The band-gap energy is 0 eV for CeCrGe3 and 0 eV for CeAlPd.